Table 6. Energy gap of some solids
Material	E_g (eV)
NbSiAs	0
Nb3Be2	0
K7NbAs4	1.8
Cs2Nb4O11	3.7
GdNbO4	4.93
AgNbO3	2.8